Measured properties

When BaCrO4 (Pnma, powder) is measured, the bulk modulus is 53.3 GPa.

Researchers measured MgGeO3 (R-3, ilmenite) and found that its bulk modulus is 187 GPa.

When MgH22SO15 (P-1, powder) is measured, the bulk modulus is 19.9 GPa.

When Co4Ta2O9 (P-3c1) is measured, the bulk modulus is 170.6 GPa.

Researchers measured CeN (Fm-3m, with its pressure derivative fixed at 4, at room temperature, by x-ray diffraction under pressure, on a powder) and found that its bulk modulus is 156 GPa.

Researchers measured LiYF4 (I41/a) and found that its bulk modulus is 80 GPa.

When YCrO4 (I41/amd, powder, zircon, 300 K) is measured, the bulk modulus is 136 GPa.

Researchers measured GdNbO4 (C2/c, powder) and found that its bulk modulus is 164 GPa.

When Y2SiO5 (C2/c, polycrystal) is measured, the bulk modulus is 108 GPa.

When HgWO4 (C2/c, powder) is measured, the bulk modulus is 72.7 GPa.

When Al2FeO4 (Fd-3m) is measured, the bulk modulus is 210.3 GPa.

When Li2VSiO5 (P4/nmm, 295 K) is measured, the bulk modulus is 99 GPa.